Mn3SnC is a metal (Eg = 0 eV). V8C7 is a metallic conductor, and has no band gap. How wide is the band gap in KPb2C2O6F? It's 3.9 eV. SiC (α) is a semiconductor whose band gap is approximately 3.0 eV. Th2C3 is a metal, with no band gap. What is the band gap of C22H14 (P-1)? It is 1.78 eV.